Measured properties

formula, source, unit cell
Ca2CoWO6 (P21/c), lab-measured, 11.67 Å³ per atom